Laboratory data

NbB2 (P6/mmm, powder): Slope of the axial ratio c/a of NbB2 with pressure, d(c/a)/dP, up to about 30 GPa; negative means c/a falls on compression (c shrinks faster than a) | lab-measured | value -1.2 1e-4 1/GPa